CeNiGe3
Band gap: 0 eV

Li2PbGeS4
Band gap: 2.41 eV

SrHgGeSe4
Band gap: 2.42 eV

Cu2BaGeS4
Band gap: 2.49 eV

Hf5Ge3
Band gap: 0 eV

Ge5La
Band gap: 0 eV